[lab-measured] YbAlB4 (Pbam, at 20 K): lanthanide valence = 2.73
[lab-measured] EuPdSi (P213, by Mössbauer spectroscopy): lanthanide valence = 2
[lab-measured] YbCu (Pnma, at room temperature, by x-ray absorption spectroscopy, on a polycrystal): lanthanide valence = 2.05